| Compound | $E_g$ (eV) |
|---|---|
| Cu0.2Ag0.8InTe2 | 0.93 |
| CuTe₂Cl | 1.2 |